Nb2SnO6 has a 2.3 eV band gap. The valence and conduction bands of In2O3 are separated by 2.8 eV. InGaZn9O12 and CuYO2 have band gaps of 3.02 and 3.5 eV, respectively. The band gap of Bi2ClIO2 is approximately 1.86 eV. PrMnO3 is characterized by a band gap of 1.0 eV. With a band gap of around 5.0 eV, Dy2O3 is a wide-gap material. Lu0.5Dy0.5VO4 is known to have a band gap of 3.64 eV. The valence and conduction bands of MnO2 (β) are separated by around 0.26 eV. PrVO4 has a band gap of 3.06 eV.